Sr2CaWO6 is known to have an energy gap of around 3.6 eV. The conduction band of Sm2O3 lies 5.0 eV above its valence band. Mg2SiO4 has an energy gap of about 8.7 eV. Another example is PbBi2Nb2O9, with an energy gap of 2.88 eV. Ba0.4Sr0.6Nb2O6 (Eg = 3.35 eV) is a wide-gap material. For Ca2Sb2O2S3, the energy gap is 2.36 eV. Consider K0.5Bi0.5TiO3, which has an energy gap of 3.01 eV. For In(OH)3, Eg = 5.15 eV. The conduction band of GeO2 (rutile) lies 4.68 eV above its valence band. The valence and conduction bands of RbBe2BO3F2 are separated by 8.18 eV.